Values from experiment

| compound | band gap [eV], measured |
|---|---|
| GaTe (C2/m) | 1.69 |
| I (Cmce) | 1.3 |
| TaCu3Se4 (P-43m, powder, optical absorption) | 2.43 |
| SnSe (Pnma, monolayer, alpha phase monolayer, staggered black-phosphorus type, scanning tunneling spectroscopy, 4.2 K) | 2.12 |